With a band gap of around 2.22 eV, Cu6PS5Cl is a semiconductor.

The band gap of Gd2Cl3 is 0.85 eV.